Table 9. Energy gap of some solids
Material	$E_g$ (eV)
CuIn3Se5	1.21
Bi2Te2.1Se0.9	0.33
SnS0.83Se1.17	1.53
Li5AlSe4	3.65
Sn4Se3S	0.94
MnSb2Se4	0.31
CuGaS1.5Se0.5	2.29
stannic selenide	1.0
YbMo6Se8	0
Sr4V2(Se2O7)3	2.66